Table 9. Band gap of some solids
Material	E_g (eV)
sodium bromide	7.5
NaZrCuS3	1.4
Na2H3C3N3O4	5.06
cesium sodium bismuth chloride (Cs2NaBiCl6)	3.42
Na2SrSiS4	3.87
NaOsO3	0.1
sodium vanadium trioxide (NaVO3)	3.1
Na0.35K0.65AsSe2	2.01
sodium orthothiostannate (Na4SnS4)	3.25
NaSnAs	0.65